The band gap is 2.8 eV in TlI, against 2.39 eV in TlPb2Br0.5I4.5. TlPb2Br3I2 has a wider band gap (2.53 eV) than CdTl2Se4 (0.84 eV). TlMo6Se8 has a band gap of 0 eV. It is a metal. PtTl2 is a metal, with no band gap. Tl3Y has a band gap of 0 eV. It is a metal. The band gap of Tl is 0 eV, as it is metallic. The conduction band of TlCl lies 3.2 eV above its valence band. Tl2TeBr6 is a semiconductor with a band gap of 2.06 eV.